Manganese gallium sulfide (MnGa2S4) has a wider band gap (3.47 eV) than LaS0.813Se0.187F (2.53 eV). It takes around 4.63 eV to lift an electron across the band gap of calcium thioaluminate. Take the band gap of mercury thiogallate (HgGa2S4) to be approximately 2.84 eV. Copper magnesium tin sulfide has a 1.6 eV band gap. The conduction band of osmium disulfide lies 2.0 eV above its valence band.